With a band gap of 1.41 eV, Gd₂CuO₄ is a semiconductor. With a band gap of 2.23 eV, LiCu₃TiS₄ is a semiconductor. The band gap in CuCl amounts to around 3.4 eV. The band gap of Cu3NbS3.2Se0.8 (2.43 eV) is narrower than that of CsCdCl₃ (4.75 eV). With a band gap of approximately 3.42 eV, Cs₂NaBiCl₆ is a wide-gap material.